Measured properties

- Fe3GeTe2 (P63/mmc, hexagonal layered): unit cell (experimental) a = 3.991 Å, c = 16.396 Å
- La4Ge3S6O6 (R-3, rhombohedral, hexagonal setting, 301 K): unit cell (experimental) a = 16.828 Å, c = 8.414 Å
- Zr0.9048Sc0.0952O1.9524 (P42/nmc, nanostructure): unit cell (experimental) c = 5.122 Å
- YbInAu2 (Fm-3m): unit cell (experimental) a = 6.86 Å
- C5H11ON4Cl (P21, 150 K): unit cell (experimental) 9.14 Å³ per atom
- Cd0.95Mn0.05Te (F-43m, zinc blende): unit cell (experimental) a = 6.477 Å
- PrCuS2 (P21/c): unit cell (experimental) 20.10 Å³ per atom
- Cr3Os (Pm-3n): unit cell (experimental) a = 4.684 Å, 12.85 Å³ per atom
- C14H10Br4FeO2S7 (P-1, 298 K): unit cell (experimental) 15.58 Å³ per atom
- K2ReF6 (P-3m1): unit cell (experimental) a = 5.879 Å, c = 4.611 Å, 15.34 Å³ per atom
- Rb2TeCl6 (Fm-3m): unit cell (experimental) a = 10.233 Å, 29.77 Å³ per atom
- CeTiGe (P4/nmm, powder): unit cell (experimental) a = 4.128 Å, c = 7.908 Å
- SrN2O6 (Pa-3, 173 K): unit cell (experimental) a = 7.822 Å, 13.29 Å³ per atom
- CrTe2 (P-3m1, 1T): unit cell (experimental) a = 3.79 Å, c = 6.1 Å
- YbMnSb2 (P4/nmm, tetragonal layered pnictide): unit cell (experimental) a = 4.31 Å, c = 10.85 Å
- ZrRh3 (Pm-3m): unit cell (experimental) a = 3.92 Å, 15.06 Å³ per atom
- KNaMnSi4O10 (P-1): unit cell (experimental) 13.92 Å³ per atom
- BaMn2P2 (I4/mmm, powder, ThCr2Si2-type tetragonal, 300 K): unit cell (experimental) a = 4.038 Å, c = 13.065 Å
- Zn0.5Mg0.5FeMnO4 (Fd-3m, powder, cubic spinel, 300 K): unit cell (experimental) a = 8.427 Å
- InAg3 (P63/mmc): unit cell (experimental) a = 2.961 Å, c = 4.778 Å
- TiO2 (I41/amd): unit cell (experimental) a = 3.771 Å, c = 9.43 Å, 11.17 Å³ per atom
- Au2O3 (Fdd2): unit cell (experimental) a = 10.52 Å, b = 12.827 Å, c = 3.838 Å, 12.95 Å³ per atom
- Li2V18O39 (C2/m, 293 K): unit cell (experimental) 11.38 Å³ per atom
- Na2TiCl4 (Pbam): unit cell (experimental) a = 6.942 Å, b = 11.989 Å, c = 3.856 Å, 22.92 Å³ per atom
- Ba7Fe6CuF34 (C2/m): unit cell (experimental) 15.11 Å³ per atom
- BiAsO4 (I41/a): unit cell (experimental) a = 5.08 Å, c = 11.7 Å, 12.58 Å³ per atom
- CoAl0.5Ga0.5 (Pm-3m): unit cell (experimental) a = 2.874 Å
- As (R-3m, 78 K): unit cell (experimental) a = 3.76 Å, c = 10.457 Å, 21.33 Å³ per atom
- EuNi10P6 (Cmce): unit cell (experimental) a = 6.509 Å, b = 16.063 Å, c = 8.766 Å, 13.48 Å³ per atom
- Fe2H4O2F5 (Imma): unit cell (experimental) a = 7.47 Å, b = 10.93 Å, c = 6.603 Å, 10.37 Å³ per atom
- SiO2 (C2/c): unit cell (experimental) 11.45 Å³ per atom
- Sn2SbS2I3 (Cmcm): unit cell (experimental) a = 4.263 Å, b = 14.034 Å, c = 16.429 Å